Reported measurements

| formula | value [% decrease], measured |
|---|---|
| Sc(Al2Fe)4 (I4/mmm, powder): Approximate fall of the low-temperature ordered Fe moment (positive = decrease) when excess Sc replaces 2.5% of the Fe on the 8f site (Sc-on-Fe antisites, Sc1.1Fe3.9Al8), relative to nominally stoichiometric polycrystalline ScFe4Al8: from 1.08 to 0.87 muB per Fe | 20 |